Values from experiment

Researchers measured CsCoF4 (I-4c2) and found that its unit cell is a = 12.448 Å, c = 12.928 Å, 16.69 Å³ per atom.
When RbAgUS3 (Cmcm, 153 K) is measured, the unit cell is c = 10.465 Å.